EuRu4Sb12 has a band gap of 0 eV. It is a metal. Take the band gap of PbBi0.4Sb1.6Te4 to be about 0.16 eV.